Reported measurements

In (I4/mmm, polycrystal): superconducting transition temperature of In with 6.000 at.% Sn (pure In: 3.40 K) by measurement -> value 3.955 K
MnSe (P63mc, nanostructure): Néel temperature (antiferromagnetic order of part of the Mn moments) of ligand-capped, drop-shaped wurtzite MnSe nanocrystals about 210 nm in diameter and 265 nm long along c, the thickest of a series in which it falls to 38 K at about 40 nm diameter by measurement -> value 67 K
Sr(MnAs)2 (P-3m1): Néel temperature of SrMn2As2, from the paramagnetic state to antiferromagnetic order with the Mn moments in the ab plane; uncertainty 2 K by measurement -> value 120 K
SrCoO3 (Pm-3m): Curie temperature, below which the Co spins order parallel (itinerant ferromagnet) by measurement -> value 305 K
BaTiO3 (P4mm, polycrystal, 97.7% dense): Orthorhombic-to-tetragonal ferroelectric transition temperature (lower limit of the tetragonal phase) of BaTiO3 with 5% of the Ti replaced by Hf, up from about 290 K in the undoped ceramic made the same way by measurement -> value 315 K
V2Ni3O8 (Cmce): Neel temperature (incommensurate antiferromagnetic order) of Ni3V2O8 with a nominal 10% of the Ni (not V) replaced by Co; down from 9.1 K in the undoped crystal by measurement -> value 8.7 K
Tb (P63/mmc): Curie temperature (paramagnet directly to ferromagnet) of Tb under 720 bar uniaxial tension along [0001]; unstressed, the same crystal orders helically at 231.2 K by measurement -> value 232.3 K
VO2 (P42/mnm, powder): Metal-insulator transition temperature (rutile to the distorted insulating phase) of VO2 with 4% of V replaced by Ru; about 340 K without Ru by measurement -> value 289 K
MnAl (P4/mmm, polycrystal): Curie temperature (ferromagnetic to paramagnetic) of carbon-free, Mn-rich L10 MnAl with 54 at% Mn by measurement -> value 630 K
MnCO3 (R-3c, powder): Néel temperature of MnCO3: on cooling, the paramagnet orders as a canted antiferromagnet (weak ferromagnet) by measurement -> value 32.2 K
SbSI (Pnma): Ferroelectric Curie temperature of As0.1Sb0.9SI, in which As replaces 10% of the antimony (not sulfur); lowered from 295 K in undoped SbSI by measurement -> value 243 K
Co (P63/mmc): Approximate ferromagnetic Curie temperature of a uniform hcp Co-Cr alloy with 28 at.% of the Co replaced by Cr by measurement -> value 270 K
MnNi (Pm-3m, polycrystal): Martensite start temperature, at which the cubic B2 phase begins to turn into martensite on cooling, in Ni50Mn34In16 (32% of the Mn of NiMn replaced by In); down from 760 K at 5 at.% In by measurement -> value 264 K
FeRh (Pm-3m, film, 3.7 nm, (001) face): Temperature of the transition between the ferromagnetic (above) and antiferromagnetic (below) phases in a 3.7 nm uncapped (001) FeRh film on MgO, on cooling in 0.1 T; the transition is 170 K wide (bulk is at about 370 K) by measurement -> value 298 K
ScFe2 (P63/mmc, polycrystal): Curie temperature of C14 ScFe2 at ambient pressure, below which it is ferromagnetic (Fe spins parallel, easy axis c) by measurement -> value 530 K
Sr(FeAs)2 (I4/mmm): Antiferromagnetic (magnetostructural) ordering temperature with all the Sr in SrFe2As2 replaced by Ca; it stays near the 200 K of SrFe2As2 up to about 70% Ca and then falls to this value by measurement -> value 165 K
BaRuO3 (P63/mmc, 6-layer polytype, polycrystal): Curie temperature of the weak ferromagnetism in 6H BaRu1-xMnxO3 with 10% of the Ru replaced by Mn (x = 0.10), the highest in the weakly ferromagnetic range x = 0.05-0.40 by measurement -> value 175.2 K
CoTa2O6 (P42/mnm, powder): approximate antiferromagnetic ordering temperature with 46% of the Co replaced by Fe, the bicritical point where the Co-rich and Fe-rich magnetic structures meet by measurement -> value 4.9 K
GaFeCo2 (Fm-3m, polycrystal): Ferromagnetic Curie temperature of L21 Co2Fe0.25Cr0.75Ga, with three quarters of the Fe replaced by Cr (down from 1093 K in Co2FeGa) by measurement -> value 692 K
BaMnF4 (Cmc21): Néel temperature of BaMnF4, below which the Mn spins order antiferromagnetically, with two-dimensional magnetic character in the sheets normal to the long b axis by measurement -> value 26 K
MnFe2Si (Fm-3m, polycrystal): Ferromagnetic Curie temperature of MnFe1.9Co0.1Si (5% of the Fe replaced by Co), up from 220 K in undoped MnFe2Si by measurement -> value 298 K
Cr2CdS4 (Fd-3m, powder): Ferrimagnetic ordering (Curie) temperature of spinel CdCr2S4 with 60% of the Cd replaced by Fe (Cd0.4Fe0.6Cr2S4) by measurement -> value 144 K
DyBiPt (F-43m): Rise of the antiferromagnetic Neel temperature (3.2 K when unstressed) under 30 MPa of uniaxial compressive stress along [111], which is not a biaxial (001) strain; positive means a higher ordering temperature under compression by measurement -> value 0.2 K
FeCo2Ge (Fm-3m, polycrystal): Ferromagnetic Curie temperature of the cubic Heusler solid solution Co2-xMnxFeGe with half the Co replaced by Mn (x = 1); 981 K is listed without Mn by measurement -> value 653 K
SrFeO3 (Pm-3m, polycrystal): Spin-glass irreversibility temperature (approximate; field-cooled and zero-field-cooled magnetizations in 1 kOe split below it, and it lies below the freezing temperature) with 20% of the Fe in SrFeO3 replaced by Mn, where a spin glass replaces the helical antiferromagnet by measurement -> value 36 K
Co3(SnS)2 (R-3m): Curie temperature, below which the Co spins order ferromagnetically along c by measurement -> value 175 K
TaSe2 (P63/mmc): Superconducting transition temperature of 2H-TaSe2 with 20% of the Ta (nominal) replaced by Pt, approximate; raised from about 0.1 K in the undoped crystal, with the charge density wave fully suppressed by measurement -> value 2.7 K
Mn5Si3 (P63/mcm): Temperature of the transition from collinear to non-collinear antiferromagnetic order on cooling Mn3Fe2Si3, with 40% of Mn replaced by Fe (about 66 K in undoped Mn5Si3) by measurement -> value 69 K
MnGaPt (P63/mmc, powder): Transition temperature on cooling from the canted antiferromagnet to the canted state with an added incommensurate spin-density wave along c by measurement -> value 148 K
MgB2 (P6/mmm, polycrystal, 30% dense): Superconducting transition temperature (zero resistance) of MgB2 with a nominal 1% of the Mg replaced by Cu, against 39.4 K undoped by measurement -> value 38.9 K
Ni3Ge (Pm-3m): Ferromagnetic Curie temperature of Fe-substituted, Ge-deficient cubic Ni3Ge, (Fe0.2Ni0.8)3.4Ge (15.5 at.% Fe, 22.7 at.% Ge; by composition Fe mostly replaces Ni, with the excess metal replacing about 9% of the Ge). The same value is reported for (Fe0.2Ni0.8)3Ge, where Fe replaces only Ni by measurement -> value 320 K
Ba3TaFe3(SiO7)2 (P321): Néel temperature of Ba3TaFe3Si2O14, below which the Fe3+ spins order antiferromagnetically (the Fe langasites' order: 120° apart within each ab-plane triangle, turning as a helix along c) by measurement -> value 28 K